| Crystal | Band gap (eV) |
|---|---|
| ytterbium orthoniobate | 4.9 |
| lithium triniobate | 3.71 |
| dilithium tungstate | 4.1 |
| uranous oxide | 2.1 |